Laboratory data

In the laboratory, C4H6O (P-1, 200 K) shows a unit cell of 8.5 Å³ per atom. In the laboratory, BaClI (Pnma, orthorhombic, Pnma setting) shows a unit cell of a = 8.48 Å, b = 4.95 Å, c = 9.61 Å.